Experimental results

composition	refractive index (experimental)
Sb2PbO6 (P-31m, at 589 nm, in the basal plane)	2.1
GeO2 (P3121, at 589 nm, in the basal plane)	1.7